The band-gap energy is 1.5 eV for Pb5Sb8S17, 4.2 eV for Sr2InSbO6, 0.17 eV for CoSb2 and 0.56 eV for Ga0.832In0.168As0.134Sb0.866.